Measured properties

Ca(CoAs)2 (I4/mmm, 295 K): Fractional z coordinate of As at room temperature with 11% of the Co replaced by Ni (0.3672(4) in the Ni-free crystal, CaCo1.86As2) | measured | value 0.3666 fraction of c